Table 1. Energy gap of some solids
Material	E_g (eV)
Dy2O2Bi	0
LaORuP	0
SrNb2V2O11	2.01
As2O3	4.0
Bi2Ti4O11	3.24
Lu2O3	5.5